| Crystal | Band gap (eV) |
|---|---|
| C26H16 | 1.4 |
| Ba1.812H2.618Br | 3.1 |
| benzene | 8.0 |
| KHfCuS3 | 1.7 |
| HfRh3 | 0 |
| Ba4Hf1.056Zr2.944S12 | 1.88 |